CuP2
Band gap: 1.55 eV

MgGeP2
Band gap: 2.0 eV

K4GeP4S12
Band gap: 3.0 eV

RbPbPSe4
Band gap: 2.07 eV

Si4P4Ru
Band gap: 1.9 eV

BaSn(PO4)2
Band gap: 3.65 eV